The energy gap is 1.11 eV for Ag3SI (β) and 2.3 eV for La3GaS5O.